For UGe3, the bandgap is zero. The bandgap of Na8Mn2(Ge2Se6)2 is approximately 1.95 eV. ScPdGe is metallic, so its bandgap is 0 eV. LaGe2 is a metal, with no bandgap. With a bandgap of 2.54 eV, Li2EuGeS4 is a semiconductor. K3GeS3(OH)(H2O) has a bandgap of 3.7 eV. Ge2Pd2Yb has a bandgap of 0 eV. It is a metal. LiGe2N3 is a wide-gap material. Its bandgap is around 4.16 eV. KLaGeS4's bandgap is approximately 3.4 eV. Mg2Ge0.2Si0.8 exhibits a bandgap of 0.79 eV.